Silver indium oxide exhibits a band gap of 1.92 eV. The accepted value for the band gap of AgHgPS4 is 2.63 eV. Ag2HgSnS4 is characterized by a band gap of 1.38 eV. Ag3AuTe2 possesses a band gap of 0.58 eV.